VNi2Al is a metal, with no band gap.

For NiAl, the band gap is zero.

MgAl is a metal, with no band gap.

AlF3 is characterized by a band gap of 11.0 eV.

Al0.2Ga1.8O3 possesses a band gap of around 4.79 eV.

The band gap of FeGa2.466Al0.534 is about 0.35 eV.